Nb2CS2
Bandgap: 0 eV

C18H14N2O2S2
Bandgap: 2.46 eV

LiC12
Bandgap: 0 eV

Bi2O2NCN
Bandgap: 1.8 eV

diyttrium tricarbide
Bandgap: 0 eV

V2GeC
Bandgap: 0 eV

CeB2Rh2C
Bandgap: 0 eV

MnC2(SN)2
Bandgap: 4.2 eV

CF0.5
Bandgap: 2.2 eV

K2HC3N3O3
Bandgap: 4.94 eV